Bandgap
- Cd₂Os₂O₇: 0.08 eV
- Cd₄SiS₆: 2.75 eV
- CdIn₂Se₂S₂: 1.95 eV
- CdLa₂O₂Se₂: 3.3 eV
- CsCdAuS₂: 3.06 eV
- BaCd₂P₂: 1.46 eV
- CdF₂: 8.0 eV
- CdAg₂(PS₃)₂: 2.49 eV
- Rb₂Au₂Cd₂S₄: 2.81 eV
- K₂CdSnS₄: 2.2 eV